BiI (C2/m): Approximate temperature of the hysteretic first-order stacking-order transition between alpha-Bi4I4 (C2/m, double-layer stacking, stable below) and beta-Bi4I4 (C2/m, single-layer stacking, stable above) by measurement -> value 300 K
EuO (Fm-3m): Ferromagnetic Curie temperature of Eu1-xBaxO with x = 0.038 of the Eu replaced by Ba (pure EuO: 69 K) by measurement -> value 64.8 K